The accepted value for the band gap of La₂NiO₄ is about 4.0 eV. Take the band gap of SrSn(PO₄)₂ to be around 3.76 eV. Magnesium titanium trioxide (MgTiO₃) is characterized by a band gap of about 3.7 eV. Calcium orthovanadate (Eg = 3.55 eV) is a wide-gap material. The band gap of silver sulphite (Ag₂SO₃) is 3.31 eV. Manganese(II) pyrovanadate has a 1.75 eV band gap. Ba₂B₅O₉Cl (Eg = 6.56 eV) is an insulator. What is the band gap of chromium tantalate? It is around 2.82 eV. The conduction band of Te₂V₂O₉ lies 2.0 eV above its valence band. Eg(Sr₂InSbO₆) = 4.2 eV.